$E_g$(Mg2Ge0.8Si0.2) = 0.71 eV.

Barium magnesium fluoride (BaMgF₄) has a band gap of approximately 9.5 eV.

The conduction band of magnesium metagermanate lies around 5.68 eV above its valence band.

Magnesium monoxide (MgO) has a band gap of 7.8 eV.

LiMgVO₄ has a band gap of 3.43 eV.

LaMg₆Ga₆S₁₆ is known to have a band gap of around 3.0 eV.